LaIn4Au2 is metallic, so its band gap is 0 eV.

PbIn6Te10 has a 1.08 eV band gap.

ZnIn2Te4 has a 1.4 eV band gap.

What is the band gap of LuIn3? It has none, as it is a metal.

Tl2In2SeS3 has a 2.19 eV band gap.

CsInTe2 possesses a band gap of 2.16 eV.